Bandgap
- Pd₂Sn: 0 eV
- SrSn(PO₄)₂: 3.76 eV
- SrSnP: 0 eV
- ScPd₂Sn: 0 eV